The bandgap in ScNb(PbO3)2 amounts to 3.2 eV.

What is the bandgap of LaScO3? It is about 6.0 eV.